Values from experiment

- CaCu1.75P2 (I4/mmm): unit cell (experimental) a = 4.014 Å, c = 9.627 Å
- Hf0.10Ti0.90NiSn (F-43m, half-Heusler): unit cell (experimental) a = 5.959 Å
- K2Cu3S3O13 (C2/c, 293 K): unit cell (experimental) 14.38 Å³ per atom
- MgTiN2 (Fm-3m, 36 nm): unit cell (experimental) a = 4.265 Å
- C6H4O (C2, 296 K): unit cell (experimental) 9.65 Å³ per atom
- TiCr2 (P63/mmc): unit cell (experimental) a = 4.932 Å, c = 8.005 Å, 14.05 Å³ per atom
- Rb2VAgS4 (Fddd): unit cell (experimental) a = 5.82 Å, b = 13.359 Å, c = 23.184 Å, 28.16 Å³ per atom
- Al2SiO5 (Pnnm): unit cell (experimental) a = 7.792 Å, b = 7.896 Å, c = 5.553 Å
- LaErO3 (Pnma, powder): unit cell (experimental) a = 6.073 Å, b = 8.465 Å, c = 5.87 Å
- Ag3VO4 (C2/c, 153 K): unit cell (experimental) a = 10.188 Å, b = 4.975 Å, c = 10.201 Å
- FeBP2H5NO9 (P21/c, 293 K): unit cell (experimental) 9.70 Å³ per atom
- LaN (Fm-3m, powder): unit cell (experimental) a = 5.299 Å
- Yb2PdGe6 (Cmce): unit cell (experimental) c = 21.833 Å
- La2CoRuO6 (P21/c, powder): unit cell (experimental) a = 5.572 Å, b = 5.629 Å
- TlBiP2S6 (P21, 273 K): unit cell (experimental) 23.81 Å³ per atom
- C2H2O3N3 (P21/c, 150 K): unit cell (experimental) 10.74 Å³ per atom
- Na3VS4 (P-421c, tetragonal Na3[VS4], 293 K): unit cell (experimental) a = 13.502 Å, c = 7.95 Å
- HoCr6Ge6 (P6/mmm): unit cell (experimental) a = 5.149 Å, c = 8.262 Å
- Co3N22H8 (P21/c, 293 K): unit cell (experimental) 11.05 Å³ per atom
- Ca2AsClO4 (Pbcm): unit cell (experimental) a = 6.318 Å, b = 7.108 Å, c = 11.058 Å, 15.52 Å³ per atom
- K3GeTe3 (C2/c): unit cell (experimental) 37.66 Å³ per atom
- MgCuP (Pnma): unit cell (experimental) a = 6.532 Å, b = 3.835 Å, c = 7.17 Å
- GaV4Se8 (F-43m, powder, cubic lacunar spinel, 300 K): unit cell (experimental) a = 10.141 Å
- KGaF4 (Pnma): unit cell (experimental) a = 12.211 Å, b = 7.496 Å, c = 7.635 Å, 14.56 Å³ per atom
- NiSe (P63/mmc): unit cell (experimental) a = 3.658 Å, c = 5.354 Å, 15.51 Å³ per atom
- Sr11Sb10 (I4/mmm, 130 K): unit cell (experimental) a = 12.454 Å, c = 18.066 Å, 33.36 Å³ per atom
- Co0.5Zn0.5Al2O4 (Fd-3m): unit cell (experimental) a = 8.088 Å
- C14H20CuF12N2O2 (P2/c, 295 K): unit cell (experimental) 10.31 Å³ per atom
- C5H6O3N3F (P21/m, 150 K): unit cell (experimental) 9.76 Å³ per atom
- ZnCr2S4 (Fd-3m, powder, cubic spinel, 300 K): unit cell (experimental) a = 9.983 Å
- C6H5CdN8 (P-1, 293 K): unit cell (experimental) 11.77 Å³ per atom
- Nd2CuO4 (I4/mmm, 293 K): unit cell (experimental) a = 3.949 Å, c = 12.187 Å, 13.57 Å³ per atom